Another example is Ni3V2O8, with a bandgap of 2.29 eV.

Going from Te2V2O9 to Ca5Mg4(VO4)6, the bandgap rises from 2.0 eV to 2.59 eV.

V3Re is metallic, so its bandgap is 0 eV.